Cd2GaAgS4 has a 2.28 eV band gap. For Ag2ZrF2(SeO3)2, the band gap is approximately 3.12 eV. For Ba3Sc2Ag2Se2O5, the band gap is 2.58 eV. AgGa0.5In0.5Se2 is a semiconductor with a band gap of around 1.4 eV. It takes approximately 2.27 eV to lift an electron across the band gap of AgAlTe2. The band gap in AgCl amounts to about 3.2 eV.